Some typical values of the band gap are 0 eV for MnPt, 2.65 eV for Mn(SbO2)2, 1.0 eV for PrMnO3 and 0 eV for Mo5Ge3.